AgAlS2 exhibits a gap of 3.13 eV. CaS is a wide-gap material. Its gap is about 4.4 eV. La4InSbS9 and Cu2Ga2.4ZnS5.6 have gaps of 2.07 and 2.3 eV, respectively. Tl2S5 is a semiconductor. Its gap is 1.5 eV. In6S7 has a gap of 0.64 eV. Cu3ScS3 is a semiconductor whose gap is 1.86 eV. With a gap of 0.22 eV, Bi2Te2S is a narrow-gap material. Na4SnS4 is a wide-gap material with a gap of 3.25 eV. The gap in Ba2Sb2O2S3 amounts to approximately 2.78 eV.